Ga0.832In0.168As0.134Sb0.866 is a semiconductor with a band gap of 0.56 eV. Li₂In₂GeSe₆ is known to have a band gap of about 2.3 eV. The conduction band of SrIr₄In₂Ge₄ lies around 0.25 eV above its valence band. What is the band gap of CoIn₈Y₂? It has none, as it is a metal. The conduction band of InAs0.4Sb0.6 lies about 0.1 eV above its valence band. Consider CuIn₃Se₅, which has a band gap of 1.21 eV. For Na₃InP₂, the band gap is about 1.37 eV. CaIn₂S₄ has a band gap of 1.98 eV. The band gap of Ce₃PdIn₁₁ is 0 eV, as it is metallic. What is the band gap of AgIn₂? It has none, as it is a metal.